What is the bandgap of BiCu? It has none, as it is a metal. Bi2O3 (α) exhibits a bandgap of 2.85 eV. The bandgap of Bi3Sr is 0 eV, as it is metallic. Consider KPbBiSe3, which has a bandgap of 0.58 eV. Sb0.4Bi0.6SeI exhibits a bandgap of 1.34 eV. BiOBr0.375I0.625 is a semiconductor with a bandgap of about 1.76 eV. The bandgap of Sr3.00N0.97O0.050Bi1.060 (0.89 eV) is narrower than that of CeV2BiO8 (1.69 eV). Ba2BiInSe5 is characterized by a bandgap of approximately 1.4 eV. Eg(AgBi(PSe3)2) = 1.4 eV.